CeIr₂ has a band gap of 0 eV. It is a metal. Iridium(IV) selenide (Eg = 1.0 eV) is a semiconductor. The band gap of Li₂IrSi₃ is 0 eV, as it is metallic. ThIrSi is a metallic conductor, and has no band gap. Zr₃Ir is a metal (Eg = 0 eV). What is the band gap of CeIrAl₄Si₂? It has none, as it is a metal. The band gap of Ir₂Th is 0 eV, as it is metallic. UIr₂ has no band gap: it is a metal. U₃Ir is metallic, so its band gap is 0 eV. For Zr₂Ir, the band gap is zero.